Band gap
- TlCl: 3.2 eV
- Cs3Sb1.86Bi0.14Cl9: 2.88 eV
- Cs2SnCl4.86Br1.14: 4.03 eV
- Rb7Sb3Cl16: 3.27 eV